PdCrO₂ is a metallic conductor, and has no gap.

What is the gap of CdCr₂Se₄? It is around 1.3 eV.

What is the gap of Cr₃Si? It has none, as it is a metal.

The valence and conduction bands of CuCrO₂ are separated by about 3.2 eV.